Table 3. Band gap of some solids
Material	E_g (eV)
Cu2GeS1.2Se1.8	1.26
Ca6SiGeO2	0.84
GePdYb	0
iron digermanide	0